Hf₂Se₃S ($E_g$ = 1.35 eV) is a semiconductor.

The gap of Ba4Hf1.056Zr2.944S12 is about 1.88 eV.

Hf₃Ge₂ has no gap: it is a metal.

HfSe₃ is a semiconductor. Its gap is 1.02 eV.